Some typical values of the band gap are 0 eV for Ta₇Fe₃B₈ and 2.24 eV for Sr₂FeGe₂S₆O.